Table 1. Forbidden gap of some solids
Material	E_g (eV)
DyMn2O5	1.78
barium pyrovanadate (Ba2V2O7)	3.09
CsHgNCl2O3	3.1
NaRhO2	1.8
gadolinium orthoaluminate	7.08
Pr2TeO2	2.6